Ba₂ScSbO₆
Band gap: 4.2 eV

Co(SbO₃)₂
Band gap: 1.82 eV